The accepted value for the bandgap of Ce3Sb4Au3 is about 0.07 eV.

The valence and conduction bands of Bi3SbO7 are separated by 2.71 eV.

NaSbO3 has a bandgap of 3.6 eV.

What is the bandgap of BaOs4Sb12? It has none, as it is a metal.

IrAsSb possesses a bandgap of about 0.4 eV.

Ce4Sb3 has no bandgap: it is a metal.

KSb is characterized by a bandgap of about 0.9 eV.

What is the bandgap of TlSbSe2? It is 0.82 eV.

Consider CoSbS, which has a bandgap of 0.69 eV.

The conduction band of Cs4MnSb2Cl12 lies about 2.98 eV above its valence band.